Table 2. Gap of some solids
Material	Eg (eV)
Sn2SbS1.5Se0.5I3	1.55
Sb2PbO6	3.54